Q: What unit cell has been measured for Lu3Al5O12 (Ia-3d)?
A: a = 11.92 Å.

Task: give the experimental result for C3H2N2 (P-1, 173 K).
Answer: unit cell 10.1 Å³ per atom

Q: What unit cell has been measured for Re2P5 (P-1)?
A: 15.5 Å³ per atom.

Q: What unit cell has been measured for SrPbO3 (Pnma, powder)?
A: a = 5.95 Å.

Task: give the experimental result for Nb2Co7 (C2/m, powder).
Answer: unit cell a = 4.59 Å, b = 8.15 Å, c = 6.22 Å

Q: What unit cell has been measured for Mn3RhN (Pm-3m, 295 K)?
A: a = 3.93 Å.

Task: give the experimental result for La3RuBr3 (I4132, 293 K).
Answer: unit cell a = 12.12 Å, 31.8 Å³ per atom

Q: What unit cell has been measured for NaIn(WO4)2 (P2/c)?
A: a = 10.08 Å, b = 5.81 Å, c = 5.03 Å.

Q: What unit cell has been measured for CsPb2Cl5 (I4/mcm, 223 K)?
A: a = 8.11 Å, c = 14.7 Å, 30.2 Å³ per atom.

Q: What unit cell has been measured for Cs3YF6 (I4/mmm)?
A: a = 6.89 Å, c = 9.78 Å, 23.2 Å³ per atom.

Q: What unit cell has been measured for LiCrO2 (R-3m)?
A: a = 2.9 Å, c = 14.42 Å.

Task: give the experimental result for C5H3NS (C2/c, 150 K).
Answer: unit cell 11.2 Å³ per atom

Task: give the experimental result for GaCuS2 (I-42d).
Answer: unit cell a = 5.35 Å, c = 10.48 Å, 18.8 Å³ per atom

Task: give the experimental result for Ba3SiO5 (I4/mcm).
Answer: unit cell a = 7.3 Å, c = 11.22 Å, 16.6 Å³ per atom

Q: What unit cell has been measured for HgPo (Fm-3m)?
A: a = 6.25 Å, 30.5 Å³ per atom.

Q: What unit cell has been measured for RbCl (Fm-3m, 293 K)?
A: a = 6.59 Å.

Q: What unit cell has been measured for YbRh1.68Ni0.32Si2 (I4/mmm, doped, tetragonal)?
A: a = 3.99 Å, c = 9.83 Å.

Q: What unit cell has been measured for CaH2I2O7 (P21/c)?
A: 13.3 Å³ per atom.

Q: What unit cell has been measured for LaRu4Sb12 (Im-3)?
A: a = 9.28 Å.

Task: give the experimental result for CuInTe2 (I-42d).
Answer: unit cell a = 6.2 Å, c = 12.44 Å

Q: What unit cell has been measured for H12PdC6S3Cl2 (P212121, 298 K)?
A: a = 7.56 Å, b = 12.19 Å, c = 12.24 Å, 11.8 Å³ per atom.

Task: give the experimental result for Ti4CdCu3O12 (Im-3).
Answer: unit cell a = 7.39 Å, 10.1 Å³ per atom

Task: give the experimental result for Bi2Te2Se (R-3m).
Answer: unit cell a = 4.3 Å, c = 29.93 Å

Q: What unit cell has been measured for Ba2VP2O9 (C2)?
A: 15.3 Å³ per atom.